It takes 1.28 eV to lift an electron across the energy gap of SbTeI.

Ca6Sb0.94Bi1.06N2 (E_g = 1.1 eV) is a semiconductor.

La4FeSb2S10 is known to have an energy gap of approximately 1.0 eV.

Yb(MnSb)2 has a 0.4 eV energy gap.

LaRu4Sb12 is a metal, with no energy gap.

How wide is the energy gap in PtSb2? It's approximately 0.1 eV.

For ZnSnSb2, E_g = 0.4 eV.

For SrRu4Sb12, the energy gap is zero.

For InSbSe3, E_g = 1.1 eV.

CuSbPbS1.5Se1.5 is a semiconductor whose energy gap is around 1.06 eV.